The conduction band of AsI₃ lies 2.08 eV above its valence band. BAs is a semiconductor with a band gap of 1.82 eV. The valence and conduction bands of OsAs₂ are separated by 0.9 eV. Take the band gap of NaSnAs to be approximately 0.65 eV. Take the band gap of CoAs₂ to be around 0.35 eV. Going from As to ZnAs₂, the band gap rises from 0.3 eV to 0.92 eV. Consider PtAs₂, which has a band gap of 0.5 eV. For As0.72P0.28, the band gap is 0.17 eV. The band gap in GeAs amounts to around 0.8 eV.